For LuB2C2, the bandgap is zero.

The valence and conduction bands of C16H22Br6F2N2Sn are separated by around 2.58 eV.

E_g(C18H10Cl2O2S2) = 2.08 eV.

The bandgap of K2PdC2 is 2.55 eV.